Table 1. Band gap of some solids
Material	E_g (eV)
Y2Rh3Sn5	0
YOF	7.2
YSi	0
YOs3B2	0
Cs2LiYCl6	7.5
La0.75Y0.25	0
YCrB4	0.2
CsYbZnS3	2.61
Yb2S3	2.38
GePdYb	0